YbCuGe is a metallic conductor, and has no bandgap. The valence and conduction bands of Na2GeSe3 are separated by approximately 2.6 eV. K3GeS3(OH)(H2O) has a wider bandgap (3.7 eV) than Eu2MnGe2S6O (2.34 eV). Cu1.96Zn0.99Ge0.28Si0.74Se4 is a semiconductor. Its bandgap is about 1.86 eV. For Li2ZnGeS4, the bandgap is 4.07 eV.